LuGa₃ has no bandgap: it is a metal.

LuGe₂ has a bandgap of 0 eV. It is a metal.

Lutetium dihydride is a metal ($E_g$ = 0 eV).

Take the bandgap of lutetium(III) iodide (LuI₃) to be approximately 4.2 eV.

LuAG has a bandgap of around 7.0 eV.

What is the bandgap of lutetium manganite? It is 1.1 eV.

For B₂LuOs, the bandgap is zero.

Cd(LuS₂)₂ is a semiconductor. Its bandgap is 2.5 eV.

Lu0.5Er0.5VO4 is known to have a bandgap of about 3.68 eV.

Lutetium bismuthide is metallic, so its bandgap is 0 eV.